Some typical values of the gap are 2.6 eV for Na2GeSe3 and 0.9 eV for NaV2O5.